CaC6
Bandgap: 0 eV

Ca5In2Sb6
Bandgap: 0.64 eV

CaSiN2 (orthorhombic)
Bandgap: 4.16 eV

Ca5Ga2Sb6
Bandgap: 0.43 eV

CaSnO3
Bandgap: 4.4 eV

CaAs3
Bandgap: 0.17 eV